Band gap
- BaIrO₃: 0.15 eV
- Li₂BaSiSe₄: 2.47 eV
- BaSnO₃: 3.1 eV
- Ba₂SnSe₃F₂: 2.49 eV
- BaFe₂As₂: 0 eV
- BaZnSnS₄: 3.25 eV
- BaAu₂S₂: 2.49 eV
- Cu₂BaSnSe₄: 1.72 eV
- BaO: 4.0 eV
- Ba₃Fe₂O₅Cu₂S₂: 1.03 eV